The bandgap is 0.59 eV for Ge0.914Sn0.086, 1.49 eV for GeS0.79Se0.21, 3.25 eV for Bi12GeO20, 1.71 eV for Y6Ge2.5S14, 3.0 eV for Rb4GeP4S12, 1.83 eV for Rb2Ag2GeSe4, 2.32 eV for Cu2EuGeS4, 3.0 eV for Ba3GeS5, 2.37 eV for PbGa2GeS6 and 4.68 eV for GeO2 (rutile).